Consider CdIn2Se4 (α), which has a bandgap of around 1.51 eV. With a bandgap of around 2.16 eV, Zn0.1Cd0.9Te0.1S0.9 is a semiconductor.